Experiments find that Be (P63/mmc) has a mean speed of sound of 9.665 km/s.
Experiments find that CuGaTe2 (I-42d, polycrystal, 295 K) has a mean speed of sound of 2.364 km/s.
Experiments find that CoCu2SnSSe3 (I-42m, 97% dense, 295 K) has a mean speed of sound of 2.223 km/s.
Experiment gives Mg2SiO4 (Pnma) a mean speed of sound of 5.553 km/s.
Experiment gives YTaO4 (C2/c, polycrystal) a mean speed of sound of 2.948 km/s.
Experiment gives CoSb3 (Im-3) a mean speed of sound of 2.934 km/s.
Experiments find that ZnTiNi2Sb2 (F-43m) has a mean speed of sound of 2.921 km/s.
Experiment gives CuCdInSe3 (F-43m, 295 K) a mean speed of sound of 2.077 km/s.